Cesium hexaiodotellurate is characterized by a bandgap of 1.5 eV. Consider Cd0.2945Hg0.7055Te, which has a bandgap of around 0.22 eV. CuBaSiTe3 is characterized by a bandgap of about 1.65 eV. The bandgap of zinc indium telluride (1.4 eV) is narrower than that of Pr2TeO6 (3.7 eV). For rubidium hexabromotellurate(IV), Eg = 2.19 eV. BiPdTe is a metallic conductor, and has no bandgap. Take the bandgap of ditellurium iodide (Te2I) to be 0.69 eV. ZnGaTe2's bandgap is 1.2 eV. SiSbTe3 possesses a bandgap of approximately 0.6 eV.